Laboratory data

formula	unit cell (lab-measured)
NdRu4B4 (I41/acd)	a = 7.51 Å, c = 15.069 Å